It takes approximately 1.78 eV to lift an electron across the bandgap of CsInSn2Se6.

Cs5Cu3Cl6I2 possesses a bandgap of 3.74 eV.

Take the bandgap of Cs2SnCl5.11Br0.89 to be 4.42 eV.

The conduction band of Cs2KBiCl6 lies 3.35 eV above its valence band.